KCl (Fm-3m): Elasto-optic constant p12 at 589 nm: change of 1/n^2 for light polarised along a cube axis per unit strain along a perpendicular cube axis (tensile strain positive; a positive value means stretching lowers the refractive index) | measured | value 0.192 1
CaF2 (Fm-3m, powder): Ratio of the zero-pressure volume of cotunnite (Pnma) CaF2 to that of fluorite CaF2 (below 1: cotunnite is denser), extrapolated by a Birch-Murnaghan fit with K0' fixed at 4.7 | measured | value 0.94 1
SbPO4 (P21/m, powder, monoclinic layered, 300 K): B0', third-order Birch-Murnaghan fit from 1 atm to 3 GPa | measured | value 6 1
Be3Al2Si6O18 (P6/mcc, beryl, hexagonal): K' from earlier elasticity measurements | measured | value 3.9 1
Hf (P63/mmc, hcp (alpha)): B0', earlier experiment | measured | value 3.29 1
ReB2 (P63/mmc, powder, 298 K): Anisotropy of compression under hydrostatic pressure: axial modulus along c divided by that along a (above 1 means c shrinks less than a), from linearised third-order Birch-Murnaghan fits over 0 to 41.8 GPa at 25 degC | measured | value 1.74 1
NaNO3 (R-3c): Ratio of the linear compression along a to that along c (hexagonal axes) of calcite-type NaNO3 under hydrostatic pressure up to 27 kbar; both axes shorten, c the more | measured | value 0.35 1
SiO2 (P42/mnm): Pressure derivative dK/dP of the isothermal bulk modulus of stishovite at zero pressure, from a third-order Birch-Murnaghan fit to room-temperature volumes up to about 60 GPa, with K0 refined to 309.9 GPa (positive means stiffening) | measured | value 4.59 1
MgCO3 (R-3c, powder, calcite-type rhombohedral, 300 K): K0' with K0 = 108 GPa, third-order Birch-Murnaghan fit | measured | value 4.6 1
Sb2Te3 (R-3m, powder, rhombohedral (phase I)): B0' at zero pressure, Birch-Murnaghan fit | measured | value 5.1 1
PbS (Fm-3m, powder): Pressure derivative dB/dP of the bulk modulus of rock-salt PbS under hydrostatic pressure, from a Birch-Murnaghan fit with B0 = 51.0 GPa (positive: stiffens on compression) | measured | value 4.3 1
LaB6 (Pm-3m, 300 K): Boron fractional coordinate z, for B at (z, 1/2, 1/2) and La at the origin, under 39.1 GPa of pressure (uncertainty 0.0046); unchanged within error from 0.2007(26) at ambient pressure | measured | value 0.2007 1
Os (P63/mmc, powder, 300 K): Pressure derivative of the isothermal bulk modulus at zero pressure, K0' = dK/dP, from a third-order Birch-Murnaghan fit to cell volumes under hydrostatic pressure of 0 to 75 GPa at 300 K (K0 = 410.9 GPa); positive means stiffening on compression | measured | value 3.97 1
SiC (F-43m, 4-layer polytype, 1273 K): Fractional thermal expansion anisotropy at 1000 °C on going from cubic zinc-blende SiC (zero by symmetry) to hexagonal 4H-SiC (P63mc); positive means the basal-plane coefficient exceeds that along c | measured | value 0.11 1
PdTe2 (P-3m1, powder, trigonal layered CdI2-type, 300 K): B0' from Birch-Murnaghan fit, second run | measured | value 7 1
TiH2 (I4/mmm): Pressure derivative of the bulk modulus, K0' = dK/dP (positive means stiffening on compression), of tetragonal I4/mmm TiH2, from a third-order Birch-Murnaghan fit of cell volume up to 90 GPa (with K0 = 142 GPa; uncertainty 0.2) | measured | value 3.3 1
Xe (Fm-3m, 295 K): Pressure derivative of the bulk modulus K' = dK/dP at zero pressure of fcc xenon at room temperature (positive means stiffening on compression), from a Vinet fit to cell volumes measured from 1 to 74 GPa (fitted with V0 = 235.15 A^3 per cubic cell and K0 = 4.54 GPa) | measured | value 6.26 1
Bi2Se3 (R-3m, powder, rhombohedral tetradymite, 300 K): B0' at zero pressure, Birch-Murnaghan fit | measured | value 2.9 1
SrRuO3 (Pnma, film, perovskite): biaxial Poisson ratio from c axis versus in-plane strain (2 means volume conservation) | measured | value 0.62 1
Fe1.05Te (P4/nmm, powder, tetragonal PbO-type (T phase), 300 K): B0' of T phase, third-order Birch-Murnaghan fit | measured | value 6.6 1
NbC (Fm-3m, powder): Pressure derivative dB/dP of the bulk modulus of rock-salt NbC, fitted with B0 = 281 GPa to the cell volume under compression up to 38 GPa at room temperature (positive: the lattice stiffens as pressure rises; uncertainty 1.5) | measured | value 6.2 1
Ni3P (I-4, 295 K): Axial ratio c/a of a Ni3P crystal compressed quasi-hydrostatically in neon to 49.5 GPa with [001] along the anvil cell's load axis, having risen from a constant 0.4899 below 30 GPa | measured | value 0.4928 1
GeO2 (P42/mnm, powder): Pressure derivative of the bulk modulus, dB/dP at zero pressure (positive means stiffening under compression), of rutile-type GeO2, from a third-order Birch-Murnaghan fit of volume over 0-19.7 GPa with B0 = 231.83 GPa and V0 = 55.45 A^3 | measured | value 6.46 1
Al (Fm-3m, polycrystal, 295 K): Axial ratio c/a of hcp Al formed from fcc Al, at 370 GPa and room temperature (a = 2.182 Å, c = 3.557 Å) | measured | value 1.63 1
MgO (Fm-3m): Photoelastic coefficient p11: change of the inverse optical (electronic) permittivity along a cube axis per unit normal strain along that same axis, other strains zero, tension positive. Negative means tension raises the permittivity along the strain | measured | value -0.3 1
B6Se (Pmna, powder, orthorhombic, 300 K): B0' from third-order Birch-Murnaghan fit | measured | value 4 1
Al2O3 (R-3c, 295 K): Ground-state g-factor, field parallel to c, of dilute Cr3+ (spin S = 3/2) on the Al site of Al2O3 at room temperature; the ion's full moment is g times S in Bohr magnetons | measured | value 1.9817 1
MgO (Fm-3m, 300 K): Bridgman parameter g = -dln(thermal conductivity)/dln(volume) under pressure (positive where compression raises the conductivity), fitted up to 60 GPa at 300 K | measured | value 5 1
Ru (P63/mmc, powder): Axial ratio c/a (the ratio itself, not a change) of hcp Ru with 6.74 at.% of the Ru replaced by Pd (by chemical analysis), Pd-saturated at 1000 °C and quenched | measured | value 1.5835 1
SiO2 (P3221): Pressure derivative dK/dP of the isothermal bulk modulus of alpha-quartz at zero pressure (positive means stiffening under hydrostatic compression), from volumes measured up to 61.4 kbar with K fixed at the acoustic value of 0.371 Mbar | measured | value 6.2 1
GaAs (P63mc, nanostructure): Mode Grüneisen parameter (B0/ω)(dω/dP) of the LO phonon (near 291 cm-1) of wurtzite GaAs at ambient pressure and room temperature, with 488 nm excitation and the zinc-blende B0 = 74.66 GPa; positive means the mode stiffens under hydrostatic pressure; +/-0.05 | measured | value 1.03 1
C (Fd-3m, diamond): B0' from ultrasound under pressure | measured | value 4 1